| Crystal | Forbidden gap (eV) |
|---|---|
| TiOF2 | 2.97 |
| RbF | 10.3 |